How wide is the band gap in Al23O27N5? It's 6.2 eV. $E_g$(LiGe2N3) = 4.16 eV. ThNiAsN is a metal ($E_g$ = 0 eV). Li3AlN2 is characterized by a band gap of around 4.4 eV. Consider CH6BF4N3, which has a band gap of 6.42 eV. Li0.8Zn0.2Ge1.8Ga0.2N3 is known to have a band gap of around 3.54 eV. Zn2NCl is a wide-gap material. Its band gap is 3.21 eV. The band gap of V3N is 0 eV, as it is metallic. LiMgN has a wider band gap (3.3 eV) than Ca5Sb2(NH)2 (1.88 eV).